Band gap
- ZnRh2O4: 2.2 eV
- CeRhAl4Si2: 0 eV
- RhGe4: 0 eV
- Rh3La7: 0 eV
- RhZr2: 0 eV
- Rh3Y7: 0 eV
- RhTeCl: 0.7 eV
- Bi3Rh: 0 eV
- LaRh3B: 0 eV
- RhY3: 0 eV